K2Au2SnS4 is known to have a band gap of 2.78 eV. For rubidium tetrachloroaurate, Eg = 2.37 eV. AlAu4 is a metal, with no band gap. The band gap of gold is 0 eV, as it is metallic. AuPb2 is a metal, with no band gap. AuZn3 is metallic, so its band gap is 0 eV. CsAu(IO3)4 is a semiconductor with a band gap of around 2.6 eV. La3Sb4Au3 has a band gap of 0.15 eV. AgAsS2's band gap is around 2.08 eV. The valence and conduction bands of iron arsenic sulfide are separated by 0.78 eV.